It takes 0.9 eV to lift an electron across the band gap of Ga0.6In0.4As. In0.8Ga1.2HgSe4 is characterized by a band gap of 1.89 eV. For Ga0.25Al0.75As, the band gap is around 2.0 eV. Another example is CdGa₂O₄, with a band gap of 3.5 eV. BaGa₂SiSe₆ has a wider band gap (2.88 eV) than CdGa₄Sb₄Te (0.8 eV).